Gap
- Nb₂O₅: 3.4 eV
- LaNbO₄: 4.35 eV
- PbBi₂O₆: 1.92 eV
- HoFeO₃: 2.07 eV
- PbVO₂(SeO₃)F: 2.69 eV
- Gd₂MoO₆: 3.28 eV
- Sn₃PO₄F₃: 4.31 eV
- LaCrO₃: 3.21 eV
- TeO₂: 3.8 eV
- LaCuOTe: 2.31 eV